Eu(CdSb)2
Band gap: 0.52 eV

CdSnSBr2
Band gap: 2.72 eV

Eu(CdP)2
Band gap: 1.23 eV

Pb0.9Cd0.1I2
Band gap: 2.4 eV

Cd0.95Be0.05Te
Band gap: 1.64 eV

Ag2CdSiS4
Band gap: 2.56 eV

ZnCd3O4
Band gap: 2.8 eV

CdSnO3
Band gap: 3.0 eV

Ce3Br(SiS4)2
Band gap: 2.82 eV

CeSi
Band gap: 0 eV